Table 3. Energy gap of some solids
Material	E_g (eV)
bismuthyl chloride	3.22
CuTeCl	1.4
CuAlBrCl₃	4.39
Cs2SnI5.28Cl0.72	1.38
rubidium chloride (RbCl)	8.29
cesium hexachloroplatinate(IV) (Cs₂PtCl₆)	2.16
Sr₂ZnO₂Cl₂	3.66
Cs3Bi2Br6.75Cl2.25	2.67
CuBiSeCl₂	1.33
rubidium hexachlorostannate(IV)	4.42